What is the gap of UGa2? It has none, as it is a metal. The gap of uranium metal is 0 eV, as it is metallic. URhIn5 is a metallic conductor, and has no gap. Uranium dibismuthide is a metal, with no gap. The accepted value for the gap of cesium hexachlorouranate(IV) is 3.17 eV. UCu2Si2 is a metal ($E_g$ = 0 eV).